What is the band gap of Sm(FeGe)₂? It has none, as it is a metal.

Ge₂Ir₂La is a metal, with no band gap.

Another example is CsSn0.28Ge0.72Br3, with a band gap of 2.3 eV.

The band gap of Ce₂Ge₅Rh₃ is 0 eV, as it is metallic.

MoGe₂ is a metal, with no band gap.

La₃Pd₄Ge₄ is metallic, so its band gap is 0 eV.

Cr₂Ge₂Te₆ ($E_g$ = 0.6 eV) is a semiconductor.

Pb0.91Ge0.09Se and Ba₃GeS₅ have band gaps of 0.28 and 3.0 eV, respectively.

The valence and conduction bands of Cu2.07Zn1.06Ge0.86Si0.10Se4 are separated by 1.36 eV.